Experiment gives Y3Ga5O12 (Ia-3d) an elastic constant C44 of 95 GPa. Experiments find that MnCO3 (R-3c) has an elastic constant C44 of 44 GPa. Experiment gives InN (P63mc, film) an elastic constant C44 of 55 GPa. Experiments find that CoO (Fm-3m) has an elastic constant C44 of 80 GPa. Experiment gives GaP (F-43m) an elastic constant C44 of 70 GPa. Experiment gives GaAs (F-43m) an elastic constant C44 of 60 GPa. Experiment gives GaP (F-43m, 300 K) an elastic constant C44 of 70 GPa. Experiments find that Te (P3121) has an elastic constant C44 of 31 GPa. Experiments find that Li (Im-3m) has an elastic constant C44 of 9.9 GPa. Experiment gives CsI (Pm-3m, 300 K) an elastic constant C44 of 6.3 GPa. Experiment gives UO2 (Fm-3m) an elastic constant C44 of 60 GPa. Experiments find that V3Si (Pm-3n, 4.2 K) has an elastic constant C44 of 77 GPa.